With a band gap of approximately 4.0 eV, Li₄WO₅ is a wide-gap material.

For SnWO₄ (α), $E_g$ = 1.7 eV.

OsW₂ is a metal ($E_g$ = 0 eV).

NaBiMo1.5W0.5O8 and CsHf0.5W1.5O6 have band gaps of 3.13 and 3.5 eV, respectively.

The conduction band of Ba₂WO₅ lies approximately 3.9 eV above its valence band.